Band gap
- ditantalum carbide: 0 eV
- ditantalum nitride: 0 eV
- lithium orthotantalate: 4.65 eV
- tantalum(V) oxide: 4.0 eV
- Na₂Ta₄O₁₁: 4.3 eV
- CaTa₄O₁₁: 4.4 eV
- Zn₃Ta₂O₈: 4.5 eV
- Ta₂Se: 0 eV
- CoTa₃S₆: 0 eV
- La₃TaO₇: 4.6 eV